Band-gap energy
- Pd5Te: 0 eV
- TaTe2: 0 eV